Band gap
- CsCdInTe3: 1.78 eV
- Cs2Ga2S5: 2.91 eV
- Cs2MgSn3Se8: 1.92 eV
- CsSnCl3: 2.8 eV
- Cs2SnCl2.57Br3.43: 3.51 eV
- Cs3Sb2Cl9: 3.0 eV
- Cs2FeP2Se6: 2.02 eV
- Cs3Bi: 0.5 eV
- CsSc(SeO3)2: 5.2 eV
- CsPb2Cl1.77Br3.23: 3.91 eV